- OsB2 (Pmmn): Bulk modulus, -V dP/dV (positive: the volume shrinks under pressure), from X-ray diffraction under compression; lower end of the reported range of 365-395 GPa: value (measured) 365 GPa
- CaS (Fm-3m, powder): Pressure at which rock-salt (B1) CaS transforms on static compression to the CsCl (B2) structure; the transition is first order and reversible with small hysteresis: value (measured) 40 GPa
- Y (P63/mmc): Approximate pressure at which hcp Y transforms to the Sm-type structure on compression: value (measured) 13 GPa
- Si (Cmcm, powder): Zero-pressure bulk modulus B0 = -V dP/dV of open-framework Si24, from a third-order Birch-Murnaghan fit (B0' = 5.3) to the cell volume under quasi-hydrostatic compression at room temperature; positive means the volume shrinks as pressure rises; uncertainty 2 GPa: value (measured) 91 GPa
- ZnTe (F-43m, powder, zinc blende to cinnabar): zinc blende (ZnTe-I) to cinnabar (ZnTe-II), onset on compression: value (measured) 9.6 GPa
- In2O3 (R-3c, powder, 2000 K): Pressure above which Pnma (alpha-Gd2S3 type) In2O3 replaces the post-corundum Pbcn (Rh2O3-II type) phase, at about 2000 K: value (measured) 40 GPa
- Zn2V2O7 (C2/m, powder, 295 K): Hydrostatic pressure at which the C2/m (beta) phase is first seen to transform to a triclinic phase (assigned P-1, Mg2V2O7 type) on compression at room temperature; the C2/m phase was identified up to 2.2 GPa: value (measured) 2.97 GPa
- GaCuO2 (R-3m, 3-layer polytype): Onset pressure, on compression, of the irreversible phase transition of delafossite CuGaO2 that changes the copper environment but not the gallium one (±2 GPa): value (measured) 24 GPa
- Si (Imma, Imma (Si-XI)): Imma to simple hexagonal (Si-V) on compression: value (measured) 15.6 GPa
- MoN (P63mc): Zero-pressure isothermal bulk modulus K0 = -V dP/dV of hexagonal δ-MoN, from a third-order Birch-Murnaghan fit (K0' = 3.5) to the shrinking of the cell volume under pressure; uncertainty 9 GPa: value (measured) 345 GPa
- B2Mo (R-3m): Onset pressure of the R-3m to P6/mmm structural transition on room-temperature compression of MoB2 with 10% of the Mo replaced by Re; lower than the roughly 65 GPa reported earlier for undoped MoB2: value (measured) 48 GPa
- Cr2HgS4 (Fd-3m, 295 K): Critical quasi-hydrostatic pressure of the structural transition out of the cubic spinel phase of HgCr2S4 at room temperature, inferred from anomalies in infrared phonons and reflectivity: value (measured) 12 GPa
- MgSO4 (Cmcm, powder, 295 K): Zero-pressure incompressibility of the a axis (Cmcm, a = 5.18 A) under hydrostatic pressure, in the volume-like convention Ka = -(a/3) dP/da (positive: the axis shortens), from a Birch-Murnaghan fit to three points between 0 and 6.36 GPa at room temperature: value (measured) 168.13 GPa
- Zr (P63/mmc, along a): Linear modulus of the a axis of hcp Zr under hydrostatic pressure, -a dP/da at zero pressure (positive: a shrinks on compression), heavily cold-rolled sample: value (measured) 294.2 GPa
- AlF3 (R-3c, powder, 295 K): Approximate pressure of an apparent isostructural change on compression, above which the a axis stiffens and the c axis starts to shorten (the space group stays R-3c up to 49 GPa): value (measured) 12 GPa
- Mg2FeH6 (Fm-3m, powder): Resistance of the cubic cell volume to pressure, K0 = -V dP/dV at zero pressure (positive: the volume shrinks as pressure rises), from a Birch-Murnaghan fit over 0-10.5 GPa with K0' fixed at 4 and V0 = 267.62 A^3: value (measured) 75.35 GPa
- ZnO (Fm-3m, nanostructure, 300 K): Onset pressure of the wurtzite to rock-salt transition on compression in 21 nm grains with 3% of Zn replaced by Al; lower than the 12.7 GPa expected from an empirical size trend for undoped grains of that size, but within the 8.8-10.0 GPa range of undoped bulk ZnO: value (measured) 9 GPa
- LaSi2Ru3 (P6/mmm, powder): Approximate pressure above which new diffraction peaks gradually appear on compression at room temperature, marking a possible second-order transition from the hexagonal structure to one of lower symmetry (perhaps orthorhombic Pmmm): value (measured) 23.5 GPa
- C2H3N (P21/c, 295 K): Pressure at which the first solid phase of pressure-frozen acetonitrile (monoclinic P21/c) transforms to the next, orthorhombic phase on compression at room temperature, from changes in the Raman spectrum: value (measured) 0.8 GPa
- V3O5 (P2/c, monoclinic Magneli phase): structural transition, discontinuity of lattice constants: value (measured) 6.3 GPa
- GeTe (R3m, 300 K): Pressure above which the E and A1 Raman modes of rhombohedral GeTe disappear, after softening and broadening under quasi-hydrostatic compression at 300 K; ascribed to the transition to the cubic phase: value (measured) 4 GPa
- HoVO4 (I41/amd, powder, zircon, 300 K): zircon to scheelite, onset, quasi-hydrostatic: value (measured) 8.2 GPa
- MoTe2 (P63/mmc): Pressure at which semiconducting 2H-MoTe2 begins to conduct like a metal, with no change of structure (resistivity rises with temperature above 40 K; it does so at all temperatures above 12.2 GPa): value (measured) 9.6 GPa
- CaTe (Fm-3m, powder): Pressure at which CaTe transforms on compression from the rocksalt (B1, Fm-3m) to the CsCl-type (B2, Pm-3m) structure: value (measured) 35 GPa
- Cu2OSeO3 (P213, powder, cubic to monoclinic, 300 K): cubic P2_13 to monoclinic P2_1, onset on compression: value (measured) 7 GPa
- Cs(OsO3)2 (Fd-3m): Pressure at which the superconducting Tc of CsOs2O6 drops abruptly, taken as a sign of a possible low-temperature structural transition out of the cubic phase (from heat capacity, not from diffraction): value (measured) 10.5 GPa
- Se (P3121, powder): Pressure at which compressed trigonal Se (P3121), after passing through an intermediate phase from 14 GPa, becomes the base-centred monoclinic phase Se-III (C2/m); the monoclinic phase is the one found above this pressure: value (measured) 23 GPa
- Cs (Fm-3m, fcc to orthorhombic): transition to orthorhombic phase on compression: value (measured) 4.2 GPa
- FeSi (Pm-3m): Approximate pressure at which P2_13 (B20) FeSi has converted completely to the CsCl-type (B2) phase at high temperature, with a wide B2 + B20 two-phase field at lower pressures: value (measured) 42 GPa
- SrCo2As2 (I4/mmm, powder, tetragonal to collapsed tetragonal, 300 K): onset of tetragonal to collapsed-tetragonal transition on compression at ambient temperature: value (measured) 6.8 GPa
- GaN (P63mc): Pressure at which wurtzite GaN transforms to the rock-salt phase on compression: value (measured) 52.2 GPa
- ZnTe (P3121, powder, cinnabar to Cmcm): ZnTe-II to ZnTe-III, earlier experiment: value (measured) 12 GPa